GeBi₄Te₇ is a narrow-gap material. Its forbidden gap is 0.21 eV.

How wide is the forbidden gap in BaZr0.999Bi0.001O3? It's 4.9 eV.

For C₈H₂₂N₂OBi₂I₈, the forbidden gap is approximately 1.91 eV.

Cs3Sb1.7Bi0.3Cl9 has a 2.85 eV forbidden gap.